Nb₃Sn has no band gap: it is a metal.

The band gap of LiNbO₃ is 4.0 eV.

What is the band gap of Na₂Nb₄O₁₁? It is approximately 3.6 eV.

The band gap of Nb₅SiB₂ is 0 eV, as it is metallic.